samarium copper oxide
Band gap: 1.2 eV

BaTeO3 (P21/m)
Band gap: 3.7 eV